With a band gap of 2.63 eV, ErV2BiO8 is a semiconductor.

LaErS3 has a band gap of about 1.6 eV.

The band gap in CsZnErTe3 amounts to 2.12 eV.

Er2Al3Si2 has no band gap: it is a metal.